Another example is Sr(SbO3)2, with an energy gap of approximately 5.0 eV.

Cu2Sb is metallic, so its energy gap is 0 eV.